Ba0.75Sr1.25ZnWO6 possesses a gap of approximately 3.58 eV.

The conduction band of La5Cu6O4S7 lies 2.0 eV above its valence band.